What is the band gap of LuOs3B2? It has none, as it is a metal.

The band gap of niobium monoboride (NbB) is 0 eV, as it is metallic.

It takes around 5.3 eV to lift an electron across the band gap of indium orthoborate (InBO3).

Tungsten diboride has no band gap: it is a metal.